YFe2Ge2 is a metal (E_g = 0 eV). The valence and conduction bands of YOF are separated by approximately 7.2 eV. For Ru2Y, the band gap is zero. For Y2Cl3, E_g = 1.14 eV.